The valence and conduction bands of Na₄MgGe₂Se₆ are separated by approximately 2.53 eV.

The bandgap of Li₄MgGe₂S₇ is 4.12 eV.

Cu₂PbGeS₄ has a 1.55 eV bandgap.

Fe₂Ge₂La is a metal, with no bandgap.